The gap is 4.1 eV for Tm(IO3)3, 3.5 eV for CsTaWO6, 6.69 eV for Y2SiO5 and 1.75 eV for Mn2V2O7.